When CsHg5Cl11 (C2/m) is measured, the unit cell is 28.81 Å³ per atom.
Researchers measured NiSnF6 (R-3, powder) and found that its unit cell is a = 5.15 Å.
Researchers measured Nd2O3 (Ia-3) and found that its unit cell is a = 11.072 Å, 16.97 Å³ per atom.
Researchers measured CaCuO2 (P4/mmm, film) and found that its unit cell is a = 3.85 Å, c = 3.18 Å.
Researchers measured CaAl4O7 (C2/c, powder, 295 K) and found that its unit cell is a = 12.886 Å, b = 8.883 Å, c = 5.442 Å.
When Mn0.5Co0.5PS3 (C2/m) is measured, the unit cell is a = 5.991 Å, b = 10.372 Å, c = 6.737 Å.
Researchers measured KYb3F10 (P63mc) and found that its unit cell is a = 8.067 Å, c = 13.203 Å, 13.29 Å³ per atom.
Researchers measured ScCuS2 (P3m1) and found that its unit cell is a = 3.733 Å, c = 6.098 Å.
When Mn3Cu0.85Ag0.15N0.94 (Pm-3m, 295 K) is measured, the unit cell is a = 3.922 Å.
When NiPt (P4/mmm, polycrystal) is measured, the unit cell is c = 3.601 Å.
Researchers measured C8H5CuN7O2 (P-1, 294 K) and found that its unit cell is 11.48 Å³ per atom.
When Co2TiSi (Fm-3m) is measured, the unit cell is a = 5.743 Å.
When BH5NCl (Cmc21, 150 K) is measured, the unit cell is a = 6.703 Å, b = 5.923 Å, c = 8.292 Å, 10.29 Å³ per atom.
When Na2Sr2Al2PO4F9 (P21/c) is measured, the unit cell is 12.17 Å³ per atom.
Researchers measured V2P0.4S0.6C (P63/mmc, 293 K) and found that its unit cell is a = 3.108 Å, c = 10.792 Å.
When Li4MoO5 (P-1) is measured, the unit cell is 8.91 Å³ per atom.